Laboratory data

## Ca3Ge0.5Si0.5O (Imma)
Measured results
unit cell: a = 6.68 Å, b = 9.44 Å, c = 6.68 Å

## Ba4Ru3O10 (Cmce, powder, 300 K)
Measured results
unit cell: a = 5.782 Å, b = 13.279 Å, c = 13.088 Å

## Na2PrO3 (C2/c)
Measured results
unit cell: 14.19 Å³ per atom

## LaOF (P4/nmm)
Measured results
unit cell: a = 4.091 Å, c = 5.852 Å, 16.32 Å³ per atom

## NpSO (P4/nmm)
Measured results
unit cell: a = 3.825 Å, c = 6.654 Å, 16.23 Å³ per atom

## Ti1.0149Al1.9551Ge0.03 (I41/amd)
Measured results
unit cell: a = 3.97 Å, c = 24.306 Å

## CdH4C2IN5 (P21/c, 293 K)
Measured results
unit cell: 13.88 Å³ per atom

## H10C2S2Br2N4O (P2/c, 130 K)
Measured results
unit cell: 12.67 Å³ per atom

## C8H5BF3IO4 (P-1, 298 K)
Measured results
unit cell: 12.29 Å³ per atom

## LiZnSb (P63mc)
Measured results
unit cell: a = 4.42 Å

## C3H7O2N (P212121, 60 K)
Measured results
unit cell: a = 5.806 Å, b = 5.94 Å, c = 12.274 Å, 8.14 Å³ per atom

## TbCuH3SO7 (Pnma, 223 K)
Measured results
unit cell: a = 13.975 Å, b = 6.209 Å, c = 6.375 Å, 10.64 Å³ per atom